Another example is LaS0.813Se0.187F, with a band gap of approximately 2.53 eV.

What is the band gap of Hg3S2Cl2? It is about 2.56 eV.

The band gap of ThS is 0 eV, as it is metallic.

For Ba4Ge3S9Cl2, the band gap is 2.91 eV.

Consider Cs2HgSn3S8, which has a band gap of 2.72 eV.

Consider Na2ZnGe2S6, which has a band gap of 3.25 eV.

BaSnS2 and CdGa2S4 have band gaps of 2.4 and 3.44 eV, respectively.

CuInS1.2Se0.8's band gap is 1.16 eV.

For Pb9As4S15, E_g = 1.6 eV.